| Compound | Eg (eV) |
|---|---|
| Cs2SnCl5.6Br0.4 | 3.87 |
| K2Sn2S5 | 2.36 |